Pr3IrO7 possesses a band gap of around 0.5 eV. Consider IrSb2, which has a band gap of 0.98 eV. The band gap of ErIr4B4 is 0 eV, as it is metallic. What is the band gap of IrSn2? It has none, as it is a metal. SrIrO3 has no band gap: it is a metal. IrP2 exhibits a band gap of 1.1 eV. Consider IrAsSb, which has a band gap of 0.4 eV. In3Ir is a metal, with no band gap. LaIrP has a band gap of 0 eV. It is a metal. IrTe2 is a metal, with no band gap.